| formula | band gap [eV], experimental |
|---|---|
| Cu3SbSe4 (I-42m, roughly, a direct gap, at room temperature, by diffuse reflectance, on a polycrystal) | 0.29 |
| Al0.618Ga0.382N (P63mc, optical transmittance and reflectance) | 4.73 |
| Cs2AgBiBr6 (Fm-3m, diffuse reflectance, 300 K) | 1.79 |
| Ga2O3 (C2/m, film, transmittance and reflectance) | 5.1 |
| VO2 (P21/c, film, monoclinic insulating M phase, 300 K) | 0.7 |
| MnTe (P63/mmc, film, hexagonal NiAs-type (alpha-MnTe), optical transmission, 300 K) | 1.46 |
| BiSbTeSe2 (R-3m, onset of infrared transmittance, 300 K) | 0.16 |
| AgBi(PSe3)2 (R-3, an indirect gap, at 20 K, by optical transmission, on a thin flake) | 1.6 |
| Ga4SnSe7 (Pc) | 2.55 |
| Cd(InTe2)2 (I-42m, photocurrent spectroscopy, 295 K) | 1.2 |
| ScNbO4 (P2/c, powder, monoclinic wolframite-type, UV-vis diffuse reflectance) | 4.8 |
| Ge0.969Ga0.026Mo0.005O2 (P42/mnm, spectroscopic ellipsometry on the (110) facet) | 4.6 |
| Cu2CdGeS1.6Se2.4 (Pmn21, quantum-efficiency edge, 295 K) | 1.61 |
| Ni0.98Li0.02O (R-3m, film, optical absorption) | 3.78 |
| BiI3 (R-3, 6-layer polytype, film, 1 layer, scanning tunnelling spectroscopy) | 2.8 |
| HgI (I4/mmm, at 300 K, by optical absorption, on a single crystal) | 2.37 |